Silver selenite (Ag2SeO3) exhibits a band gap of about 3.72 eV. TlBiP2Se6 is a semiconductor with a band gap of about 1.23 eV. Palladium diselenide possesses a band gap of about 0.4 eV. It takes around 1.77 eV to lift an electron across the band gap of BaCdGeSe4. The band gap is 0.93 eV in SnSe0.87S0.1I0.03, against 0.66 eV in Fe2SiSe4. Ga0.6In1.4Se3 exhibits a band gap of 2.09 eV. E_g(Li2CdSnSe4) = 2.2 eV. The band gap in Tl4SiSe4 amounts to around 1.7 eV. Cs2HgSe2(H2O)2 is a semiconductor with a band gap of 2.4 eV.